Laboratory data

As measured, Cu (Fm-3m, 293 K) is found to have a unit cell of a = 3.613 Å, 11.79 Å³ per atom.
Cs2PuCl4O2 (C2/m, 141 K) was studied experimentally, and its unit cell equals 29.50 Å³ per atom.
As measured, C9H6CrO3 (P21/m, 100 K) is found to have a unit cell of 11.10 Å³ per atom.
As measured, EuFe4Cu3O12 (Im-3, 300 K) is found to have a unit cell of a = 7.336 Å, 9.87 Å³ per atom.
LiZnCrF6 (P42/mnm) was studied experimentally, and its unit cell equals a = 4.632 Å.
As measured, Na11U5O16 (P4232) is found to have a unit cell of a = 9.543 Å, 13.58 Å³ per atom.
As measured, ZrTi(PbO3)2 (P4mm, 295 K) is found to have a unit cell of a = 4.036 Å, c = 4.147 Å.
HfRu2Zn20 (Fd-3m) was studied experimentally, and its unit cell equals a = 14.069 Å.
As measured, K3BaCu7S6 (C2/m, 100 K) is found to have a unit cell of 21.34 Å³ per atom.
VPH5NO6 (Pca21) was studied experimentally, and its unit cell equals a = 6.83 Å, b = 8.817 Å, c = 9.233 Å, 9.93 Å³ per atom.
Sr3CrN3H0.22 (P63/m, doped, hexagonal Sr3CrN3 type, 298 K) was studied experimentally, and its unit cell equals a = 7.64 Å, c = 5.34 Å.
As measured, ZnH10C5S2N4O4 (P21/c, 293 K) is found to have a unit cell of 10.88 Å³ per atom.
H7C5N3 (Pbca, 296 K) was studied experimentally, and its unit cell equals a = 7.145 Å, b = 12.803 Å, c = 11.445 Å, 8.72 Å³ per atom.
NiPt (P4/mmm, polycrystal) was studied experimentally, and its unit cell equals c = 3.6 Å.
YbZn2Sb2 (P-3m1, powder) was studied experimentally, and its unit cell equals c = 7.424 Å.
BaVS3 (Cmcm) was studied experimentally, and its unit cell equals a = 6.757 Å, b = 11.487 Å, c = 5.599 Å, 21.73 Å³ per atom.
As measured, BaTe4O9 (C2/c, 293 K) is found to have a unit cell of 16.88 Å³ per atom.
As measured, NbMnP (Pnma, 293 K) is found to have a unit cell of a = 6.182 Å, b = 3.557 Å, c = 7.219 Å.
As measured, NaCrO2 (R-3m) is found to have a unit cell of a = 2.975 Å, c = 15.968 Å.
As measured, Tm2CrFeO6 (Pnma, 300 K) is found to have a unit cell of a = 5.544 Å, b = 7.547 Å, c = 5.233 Å.
As measured, Fe2CuS3 (Pnma) is found to have a unit cell of a = 6.234 Å, b = 11.117 Å, c = 6.463 Å, 18.66 Å³ per atom.
As measured, In0.973Te (Fm-3m) is found to have a unit cell of a = 6.172 Å.
SnH7C2I3N2 (P21, 293 K) was studied experimentally, and its unit cell equals 18.66 Å³ per atom.
As measured, GdCo2Ni3 (P6/mmm) is found to have a unit cell of a = 4.934 Å, c = 3.974 Å.